E_g(Dy4O4Se3) = 1.32 eV. For PrLuSe3, the forbidden gap is approximately 1.56 eV.